How wide is the band gap in CsZnAgS2? It's 2.12 eV. Consider CsI, which has a band gap of 6.2 eV. CsB3O5 has a 7.42 eV band gap. How wide is the band gap in CsMoO3(IO3)? It's 3.1 eV. Cs2Au2I6 has a band gap of about 1.31 eV. CsSnBr2.01Cl0.99 is a semiconductor. Its band gap is around 2.1 eV. Going from Cs2TiAg2S4 to Cs5Cu3Cl6I2, the band gap rises from 2.44 eV to 3.74 eV. The valence and conduction bands of Cs3Sb1.86Bi0.14Cl9 are separated by approximately 2.88 eV. Another example is Cs2ZnSn3Se8, with a band gap of approximately 2.12 eV.